Cs2Mo12Se14 has a band gap of 0 eV. It is a metal. CsInSe2's band gap is approximately 2.81 eV. CsSnBrCl2 possesses a band gap of around 2.42 eV. CsPb2Cl0.93Br4.07 is known to have a band gap of 3.88 eV.